For Mg0.27Zn0.73O, the energy gap is around 3.92 eV. Zinc hydroxide fluoride's energy gap is 3.6 eV. For RbZnAgS2, $E_g$ = 2.05 eV. The energy gap in ZnSc2Se4 amounts to around 1.35 eV.